CuBi(WO4)2's forbidden gap is 1.8 eV. How wide is the forbidden gap in SnWO4 (α)? It's 1.7 eV. For MoWS4, Eg = 1.4 eV. BaSrZnWO6 (Eg = 3.5 eV) is a wide-gap material.